Al0.44In0.56P is a semiconductor with a band gap of 2.33 eV.

What is the band gap of aluminum arsenide? It is 2.16 eV.

Cerium dialuminide has no band gap: it is a metal.

The valence and conduction bands of Al5C3N are separated by about 2.2 eV.

For strontium monoaluminate, the band gap is approximately 6.5 eV.

Triniobium aluminide is a metal (Eg = 0 eV).

Lithium aluminum nitride's band gap is around 4.4 eV.

What is the band gap of Al23O27N5? It is 6.2 eV.

PrTi2Al20 is metallic, so its band gap is 0 eV.

Al2Lu has a band gap of 0 eV. It is a metal.